Gap
- CsSnBrCl₂: 2.42 eV
- Pb₅(VO₄)₃Cl: 2.99 eV
- Ca₃Fe₂Cl₂O₅: 2.08 eV
- chromic chloride (CrCl₃): 3.0 eV
- Cs2SnI5.28Cl0.72: 1.38 eV
- La₃WO₆Cl₃: 3.84 eV